The valence and conduction bands of Ba2La2Zn(WO6)2 are separated by about 3.75 eV.

CuLa3GeSe7 has a 2.0 eV bandgap.

What is the bandgap of LaNi12B6? It has none, as it is a metal.

Take the bandgap of La2TeO6 to be 4.3 eV.

LaMnO3 is a semiconductor. Its bandgap is 1.1 eV.

The conduction band of Ba3LaNb3O12 lies about 4.07 eV above its valence band.

La3Ir3O11 is a narrow-gap material. Its bandgap is 0.06 eV.

LaGaS2O possesses a bandgap of about 3.0 eV.

The conduction band of LaSbSe2O lies 1.0 eV above its valence band.

For La2CoIrO6, the bandgap is approximately 0.26 eV.